URuSn is a metal (Eg = 0 eV). Eg(Li2CdSnSe4) = 2.2 eV. Rb2SnBr3Cl3 is a wide-gap material whose bandgap is 3.14 eV. Li2MgSnSe4's bandgap is 2.62 eV. Pb0.8Sn0.2S is a semiconductor. Its bandgap is 1.22 eV. What is the bandgap of PtSn? It has none, as it is a metal. MgSn(OH)6 is a wide-gap material with a bandgap of 4.09 eV. What is the bandgap of CsSnCl1.5Br1.5? It is 2.26 eV. Cu4SnS4 has a 0.92 eV bandgap. SnS0.3Se0.7's bandgap is approximately 0.91 eV.